For Y4O4Se2.83, E_g = 1.28 eV.

The bandgap in CuIn2Se3.5 amounts to around 1.22 eV.

BaSe is a wide-gap material. Its bandgap is 3.7 eV.

Ga0.997B0.003Se is a semiconductor. Its bandgap is 1.96 eV.

The conduction band of PdSe lies approximately 0.2 eV above its valence band.

The conduction band of BaTiSe₃ lies around 0.2 eV above its valence band.

KAgPSe₃ is a semiconductor. Its bandgap is 2.39 eV.

The bandgap of Cs₆Sn₂Se₄(PSe₅)₂ is around 2.09 eV.

RbSc(SeO₃)₂ has a bandgap of around 4.9 eV.

For Pb₂Se₂O₇, the bandgap is 3.49 eV.